The valence and conduction bands of CsBaAsS₄ are separated by around 2.91 eV.

E_g(Ce₃I(SiS₄)₂) = 2.92 eV.

Consider ZnGa₆Pb₅S₁₅, which has a band gap of approximately 2.32 eV.

How wide is the band gap in AgYSiS₄? It's 3.18 eV.